The gap is 2.5 eV for Fe10Ti10O35, 4.9 eV for BaZr0.9999Bi0.0001O3, 7.0 eV for Lu3Al5O12, 3.18 eV for Ti0.993V0.007O2, 1.5 eV for Sr2CuO3, 2.72 eV for Pb3Nb2O8, 3.35 eV for ZnO, 3.3 eV for SrCu2O2, 3.8 eV for NdGaO3 and 4.35 eV for Si3(BiO3)4.